Reported measurements

## MnH6SO6 (Pnma)
Experimental results
unit cell: a = 9.763 Å, b = 5.635 Å, c = 9.558 Å, 9.39 Å³ per atom

## PbFe2(P2O7)2 (P-1, 298 K)
Experimental results
unit cell: a = 4.785 Å, b = 7.097 Å, c = 7.851 Å

## C8H4F3O3S (P-1, 100 K)
Experimental results
unit cell: 11.34 Å³ per atom

## Nb3Sb (Pm-3n, 50 K)
Experimental results
unit cell: a = 5.254 Å

## H6C2SO (P21/c, 100 K)
Experimental results
unit cell: 9.94 Å³ per atom

## Hg2C2N2O (Pnma)
Experimental results
unit cell: a = 18.93 Å, b = 3.9 Å, c = 7.09 Å, 18.69 Å³ per atom

## Sr6GaN5 (P63/mcm, 173 K)
Experimental results
unit cell: a = 6.667 Å, c = 13 Å, 20.85 Å³ per atom

## HoSnPd (Pnma)
Experimental results
unit cell: a = 7.1 Å, b = 4.583 Å, c = 7.88 Å, 21.37 Å³ per atom

## GdSb (Fm-3m)
Experimental results
unit cell: a = 6.22 Å

## BaMo2P4O16 (P21/c)
Experimental results
unit cell: 13.17 Å³ per atom

## TbH9C4N2O8 (Pca21, 180 K)
Experimental results
unit cell: a = 18.253 Å, b = 6.582 Å, c = 7.636 Å, 9.56 Å³ per atom

## Eu2SrBi2S4F4 (I4/mmm, powder, tetragonal Eu3Bi2S4F4 type, Eu/Sr mixed on 4e, 300 K)
Experimental results
unit cell: a = 4.066 Å, c = 32.611 Å